Triniobium octabromide has a band gap of around 0.37 eV. The band gap of niobium pentaiodide is 1.0 eV.